LaZrO2N has a 2.8 eV band gap.

SiZr3 has no band gap: it is a metal.

The conduction band of BaHf0.057Zr0.943S3 lies about 1.87 eV above its valence band.

BZO (BaZrO3)'s band gap is about 5.3 eV.